Ba2YNbO6 has a 3.8 eV gap. Nb3Se5Cl7 is a semiconductor whose gap is 1.49 eV. Nb3Al2N is a metallic conductor, and has no gap. Nb3P is a metal, with no gap.